Measured properties

Sr2CoClO3 (P4/nmm, at 3 K, by neutron diffraction, on a powder, for Co) by measurement -> ordered moment 2.82 μB
Ba3CoSb2O9 (P63/mmc, 6-layer polytype, powder, for Co, 2.3 K) by measurement -> ordered moment 1.35 μB
Cu0.3Zn0.7Cr2Se4 (Fd-3m, for Cr) by measurement -> ordered moment 2.57 μB
BaEr2NiO5 (Immm, powder, for Er, 4 K) by measurement -> ordered moment 7.9 μB
Fe3B7O13(OH) (R3c, powder, trigonal boracite, for Fe, 1.8 K) by measurement -> ordered moment 4.5 μB
Sr2Fe3Se2O3 (Pbam, powder, for Fe, 2 K) by measurement -> ordered moment 3.47 μB
CePtSi2 (Cmcm, powder, CeNiGe2-type orthorhombic, for Ce, 0.3 K) by measurement -> ordered moment 0.45 μB
UPtGa5 (P4/mmm, for U) by measurement -> ordered moment 0.24 μB